Another example is Ga0.8In1.2Se3, with a band gap of 2.19 eV.

The valence and conduction bands of Ga0.2In1.8Se3 are separated by around 1.98 eV.

What is the band gap of Ga0.6In1.4Se3? It is 2.09 eV.

What is the band gap of Ga1.4In0.6O3? It is approximately 3.98 eV.

The band gap of Ga1.04In0.96P2 is around 1.9 eV.

Na2Ga2SiS6's band gap is about 3.93 eV.